YbPd is a metallic conductor, and has no band gap. What is the band gap of YbPdCu4? It has none, as it is a metal. The accepted value for the band gap of P2Pd3S8 is around 2.12 eV. PdSn2 is a metallic conductor, and has no band gap. SrPd2Ge2 has no band gap: it is a metal. SrPdGe3 has no band gap: it is a metal. What is the band gap of Pd2HfAl? It has none, as it is a metal. LaPd2As2 has no band gap: it is a metal. The accepted value for the band gap of K2PdBr4 is 1.82 eV. The band gap of PdGa5 is 0 eV, as it is metallic.